Experiment gives Zn0.97Mo0.03S (F-43m, nanostructure) a band gap of 3.8 eV.
Experiment gives CdTe (F-43m, zincblende, spectroscopic ellipsometry) a band gap of 1.5 eV.